Experimental results

Experiment gives V2P0.9S0.1C (P63/mmc, 293 K) a unit cell of a = 3.083 Å, c = 10.885 Å.